Some typical values of the bandgap are 4.46 eV for Ga₄B₂O₉, 0 eV for Ni₃B, 0 eV for Re₇B₃, 6.97 eV for Ba₂Ca(BO₂)₆, 3.73 eV for AlSnBO₄, 0 eV for B₁₂Sc, 2.09 eV for B4.3C, 0 eV for ZrB, 0 eV for Pd₃B and 1.8 eV for Cs₃BAs₂.